The energy gap of CrAsRh is 0 eV, as it is metallic. The energy gap of ReBe22 is 0 eV, as it is metallic. The energy gap of Re is 0 eV, as it is metallic. Al6Re is a metal, with no energy gap.